formula	value (measured) [1]
MnHO2 (P21/c): Pressure derivative of the bulk modulus, dK/dP at zero pressure (positive: stiffens under compression), from a third-order Birch-Murnaghan fit to 12.7 GPa at room temperature with K0 = 86(2) GPa	6.8
ZnO (P63mc, 37 K): g factor, with the field along c, of the unpaired spin of the singly negative zinc vacancy, whose hole sits on one basal-plane oxygen neighbour	2.0158
Cu2O (Pn-3m, 6 K): Lowest (most negative) mode Grüneisen parameter, -dln(frequency)/dlnV, among the measured zone-centre phonons of Cu2O under hydrostatic pressure up to 8.5 GPa at 6 K; negative means the mode softens on compression	-3.4
Ba2IrO4 (I4/mmm, film, 10 nm): Effective Poisson ratio of a (001) epitaxial film, from its measured c-axis expansion of +0.8% under a biaxial, not uniaxial, in-plane strain of -3.0% (positive means that c lengthens as the plane is compressed)	0.12
MgO (Fm-3m): EPR g-factor of dilute V2+ (3d3, spin S = 3/2) on the octahedral Mg site of MgO; the ion's moment is g times S in Bohr magnetons	1.9803
SnCl2 (Pnma, powder, cotunnite, 300 K): K0', third-order Birch-Murnaghan	6.3
Cs0.83Fe1.72Se2 (I4/mmm, powder, ThCr2Si2-type average structure): B0', Murnaghan equation of state	5.8
CaS (Fm-3m): Pressure derivative of the bulk modulus, dB/dP at zero pressure, of rock-salt CaS, from an equation-of-state fit with B0 = 64 GPa (positive means it stiffens under pressure)	4.2
Te2Br (Pnma, 293 K): Fraction of the Br site with the shorter Te-halogen bonds (Br1) occupied by I in Te2Br0.65I0.35, where I replaces Br (not Te); the fraction on the other Br site (Br2) is 0.215	0.472
Rh (Fm-3m, powder): Pressure derivative of the bulk modulus, K0' = dK/dP (positive: stiffens on compression), from a Vinet fit to room-temperature volumes from 0 to 55 GPa with K0 = 251 GPa	5.7
InN (P63mc): Axial ratio c/a of the wurtzite phase compressed to about 15 GPa, down from 1.613 at ambient pressure	1.597
LaCrSb3 (Pbcm, powder, orthorhombic Pbcm, 300 K): B' from Birch-Murnaghan fit of volume up to 55 GPa	3.85
SrYbSi4N7 (P63mc, powder, hexagonal nitridosilicate): B0', third-order Birch-Murnaghan	4.4
GaP (F-43m): Sb fraction x in GaP1-xSbx at which the fundamental band gap changes from indirect (X, at lower x) to direct (Γ, at higher x)	0.32
GaAgSe2 (I-42d): Most negative mode Grüneisen parameter (-dln(frequency)/dln(volume)) of the transverse acoustic phonons of AgGaSe2 measured along [100] and [001], reached at wave vectors close to the zone centre (negative: the mode softens under pressure)	-10
CuI (F-43m, 10 K): Mode Grüneisen parameter of the zone-centre TO phonon at 10 K, -dln(frequency)/dln(V) (positive means the mode stiffens under pressure), from hydrostatic pressure shifts up to about 2 GPa with a bulk modulus of 40.3 GPa	2.5
SmS (Fm-3m): Poisson's ratio for uniaxial stress along [110] with the transverse strain along [001]: minus the [001] strain per unit [110] strain, in the small-strain limit. Positive means that [001] contracts when [110] is stretched	0.053
WB3 (P63/mmc, polycrystal, 300 K): Site preference of W vacancies in W-deficient, boron-rich WB3+x (refined as WB5.14): fraction of the W 2b sites (0,0,1/4) that lack W (0 = no vacancies), against about 0.17 on the other W site, 2d. Most of the vacated 2b sites hold a B3 trimer (occupancy 0.3735) and are not empty	0.441
TiN (Fm-3m): Mode Grüneisen parameter, -dln(frequency)/dln(volume), of the Raman band assigned to longitudinal acoustic (LA) phonons, on compression up to about 60 GPa (positive: frequency rises with pressure); uncertainty 0.15	0.54
SiO2 (P3121, 873 K): Isotropic Poisson ratio (Hill average) of quartz after heating changes it from trigonal alpha (P3121/P3221) to hexagonal beta (P6222/P6422), at 600 °C. An absolute value, not a difference; up from 0.078 in the same crystal as alpha-quartz at 19 °C	0.212
LiF (Fm-3m, 295 K): Bridgman parameter g = -dln(thermal conductivity)/dln(volume) under pressure (positive where compression raises the conductivity), up to 1 GPa of hydrostatic pressure at room temperature	7.9
In (I4/mmm, powder, 78 K): axial ratio c/a of the face-centred tetragonal cell (1 for fcc) at 78 K, in In with 12.010 at.% Sn	1.1143
Al (Fm-3m): Axial ratio c/a of hcp Al formed from fcc Al under pressure, central value over about 200-380 GPa (±0.01)	1.62
Zn0.97Al0.03O (P63mc, doped, wurtzite (B4), 300 K): B0', third-order Birch-Murnaghan, 3% Al	7